K4GeP4S12
Energy gap: 3.0 eV

K4GeSe4
Energy gap: 2.46 eV

Na0.35K0.65AsSe2
Energy gap: 2.01 eV

K2FeGe3Se8
Energy gap: 1.95 eV

K2Cu2ThS4
Energy gap: 2.17 eV

KSbS2
Energy gap: 1.67 eV

K2PdBr4
Energy gap: 1.82 eV

KAg3Se2
Energy gap: 1.0 eV

KEuPSe4
Energy gap: 1.88 eV

KCu3S2
Energy gap: 1.46 eV